MnZn(GeN₂)₂ is a semiconductor. Its forbidden gap is 2.6 eV. With a forbidden gap of 2.49 eV, C₇H₈N₂O₂ is a semiconductor. The forbidden gap of Al₅C₃N (2.2 eV) is narrower than that of C₈H₆Cl₂N₂ (3.8 eV). It takes about 4.0 eV to lift an electron across the forbidden gap of BaMg₃SiN₄. The conduction band of YN lies 1.5 eV above its valence band. GaN has a wider forbidden gap (3.4 eV) than LaTaO₂N (1.9 eV). Another example is C₁₆H₂₄Cl₄CuN₂, with a forbidden gap of 2.53 eV. The accepted value for the forbidden gap of BaHfN₂ is approximately 2.17 eV.